| Crystal | $E_g$ (eV) |
|---|---|
| UNi2Ga | 0 |
| InRh2U2 | 0 |
| LiVCuO4 | 2.15 |
| vanadium arsenide | 0 |
| Bi0.5Y0.5VO4 | 2.7 |
| CaV2O4 | 0.07 |
| CuV2S4 | 0 |
| VC0.5 | 0 |
| Lu0.5Ho0.5VO4 | 3.68 |
| calcium orthovanadate (Ca3V2O8) | 3.55 |